Band-gap energy
- RhSn2: 0 eV
- Sr2SnO4: 4.6 eV
- Na2ZnSn2S6: 2.71 eV
- ZrSnS3: 1.16 eV
- K2Cu2Sn2Se6: 1.04 eV
- Zr3Sn: 0 eV
- Sn3Sb2: 0 eV
- BaSn3: 0 eV
- NpRh2Sn: 0 eV
- Cs2SnI0.43Cl5.57: 3.32 eV